The energy gap of Pb0.88Ge0.12Se (0.28 eV) is narrower than that of NaAsSe2 (1.87 eV). The valence and conduction bands of HfSe2 are separated by 1.13 eV. CuAl0.5Ga0.5Se2 has an energy gap of 2.21 eV. The valence and conduction bands of GePb4Se5 are separated by 0.35 eV. BaBiSe3 is a semiconductor. Its energy gap is around 0.9 eV. Take the energy gap of (TaSe4)2I to be around 0.26 eV. For Li2CdGeSe4, Eg = 2.5 eV. Another example is Fe2SiSe4, with an energy gap of 0.66 eV. LiAsSe2 is a semiconductor. Its energy gap is 1.06 eV.